Some typical values of the band gap are 0 eV for LaIrSi, 1.64 eV for TaIrGe, 0.06 eV for La3Ir3O11, 2.4 eV for TaIrSn, 0 eV for IrOsY, 0 eV for IrTe2, 0 eV for IrSn2, 0 eV for Ir2Sc, 0.9 eV for IrS2 and 0.15 eV for BaIrO3.